Consider GaTaO₄, which has a gap of 4.61 eV. It takes 1.2 eV to lift an electron across the gap of Ga2Se0.6Te2.4. Al0.2Ga0.8Sb is a semiconductor whose gap is 0.94 eV. Ba₄Ga₄SnSe₁₂ (E_g = 2.16 eV) is a semiconductor. AgGaO₂ (β)'s gap is 2.18 eV. CuGa0.3Al0.7O2 has a gap of about 2.1 eV. LaGaO₃ possesses a gap of 4.4 eV. GaZr₂ is a metal (E_g = 0 eV). For Lu₃Ga₅O₁₂, the gap is about 5.53 eV. What is the gap of LiGaS₂? It is about 4.15 eV.